[lab-measured] Cd (P63/mmc, 295 K): Grüneisen parameter = 2.3
[lab-measured] Sr2VO4 (I4/mmm, polycrystal, 280 K): Grüneisen parameter = 1.48
[lab-measured] Al (Fm-3m, 298 K): Grüneisen parameter = 2.22
[lab-measured] Be (P63/mmc, 295 K): Grüneisen parameter = 1.2
[lab-measured] Bi (R-3m, 283 K): Grüneisen parameter = 1
[lab-measured] Li (Im-3m, 295 K): Grüneisen parameter = 0.878